{"formula": "MoO3 (Pnma): Lattice constant a (in the layer) of the metastable high-pressure P21/m phase MoO3-II, whose layers stack aaa; the matching in-layer axis of ordinary Pnma alpha-MoO3 (aba stacking) is 3.963 A", "source": "measured", "value [A]": 3.954}
{"formula": "NiO (R-3m, film): Cubic (rock-salt cell) lattice constant of an annealed NiO film with 0.9 at.% Nb (about 1.8% of the cations); larger than the 4.1665 A of the undoped film made alike", "source": "measured", "value [A]": 4.1814}
{"formula": "FeSe2 (Pnnm): Lattice constant a (Pnnm) under 17.3 GPa at room temperature (4.801 A at ambient pressure)", "source": "measured", "value [A]": 4.603}
{"formula": "MgB2 (P6/mmm, powder, 298 K): In-plane lattice constant a at 298 K of Mg0.5Al0.5B2, the naturally ordered MgB2/AlB2 superlattice in which single Mg and Al planes alternate along c (n = 1)", "source": "measured", "value [A]": 3.0471}